Na2In2GeS6
Band-gap energy: 3.17 eV

Bi2InNbO7
Band-gap energy: 2.7 eV